Reported measurements

| composition | mean speed of sound [km/s], measured |
|---|---|
| Ni2SiO4 (Pnma) | 4.464 |
| SrLa2Al2O7 (I4/mmm, polycrystal, 88.1% dense) | 4.623 |
| Ba0.92Ni4Sb6.7Sn5.3 (Im-3, 99% dense, 295 K) | 2.71 |
| Pb0.7Sn0.3Se0.7Te0.3 (Fm-3m) | 1.952 |
| KCu4Se3 (P4/mmm, polycrystal) | 1.755 |
| FeSb2 (Pnnm, powder, 50 K) | 3.05 |
| NbFeSb (F-43m, polycrystal, 300 K) | 3.473 |
| KCdSb (P4/nmm, polycrystal) | 1.736 |
| Pb0.1Sn0.9Se0.1Te0.9 (Fm-3m) | 2.03 |
| Mg2Si0.79Sn0.2Sb0.01 (Fm-3m, 295 K) | 4.85 |
| FeGe (P6/mmm, powder, 298 K) | 3.06 |
| CuBiSCl2 (Cmcm, ceramic, orthorhombic Cmcm, 300 K) | 1.633 |